With a band gap of approximately 3.72 eV, Li0.9Zn0.1Ge1.9Ga0.1N3 is a wide-gap material. Cu2.03Zn1.04Ge0.66Si0.31Se4 (Eg = 1.47 eV) is a semiconductor.